Table 1. Band gap of some solids
Material	$E_g$ (eV)
La5Ti2CuS5O7	1.9
Cu2GeS1.8Se1.2	1.43